composition & method & unit cell \\
\hline
K2TeS3 (P21/c, 293 K) & experiment & 31.75 Å³ per atom \\
SnO2 (P42/mnm, nanostructure) & experiment & a = 4.722 Å, c = 3.18 Å \\
Pr2MgIrO6 (P21/c, powder, monoclinic double perovskite, P21/n setting, 300 K) & experiment & a = 5.504 Å, b = 5.659 Å, c = 7.835 Å \\
C14H18CoN2O5 (P1, 100 K) & experiment & 11.19 Å³ per atom \\